- Hf2CS (P63/mmc, powder, 303 K): unit cell (measured) a = 3.37 Å
- Mn1.3Fe0.7AlB2 (Cmmm): unit cell (measured) a = 2.929 Å, b = 11.04 Å, c = 2.901 Å
- LuSF (P63/mmc, powder): unit cell (measured) a = 3.97 Å, c = 16.37 Å
- Cs4PbO3 (P21): unit cell (measured) 29.84 Å³ per atom
- CoB4O7 (Cmcm): unit cell (measured) a = 10.87 Å
- BaZr4P6O24 (R-3): unit cell (measured) a = 8.647 Å, c = 23.944 Å, 14.77 Å³ per atom
- H14C6NClO (P212121, 100 K): unit cell (measured) a = 8.274 Å, b = 9.745 Å, c = 9.754 Å, 8.55 Å³ per atom
- NaBi3O4Cl2 (I4/mmm): unit cell (measured) a = 3.877 Å, c = 12.13 Å
- C10H8MnN6O4S2 (P-1, 293 K): unit cell (measured) 11.80 Å³ per atom
- YbPH5CO7 (P-1, 293 K): unit cell (measured) 10.27 Å³ per atom
- MnO2 (Pnma, 295 K): unit cell (measured) b = 2.861 Å
- GdHg (Pm-3m): unit cell (measured) a = 3.719 Å, 25.72 Å³ per atom
- WC (P-6m2): unit cell (measured) a = 2.902 Å, c = 2.831 Å, 10.32 Å³ per atom
- LaRuSi3 (I4mm, 300 K): unit cell (measured) c = 9.953 Å
- Co2.96Mn1.04 (Im-3m, 10 nm): unit cell (measured) a = 2.86 Å
- K3AuSe13 (P2/c): unit cell (measured) 29.25 Å³ per atom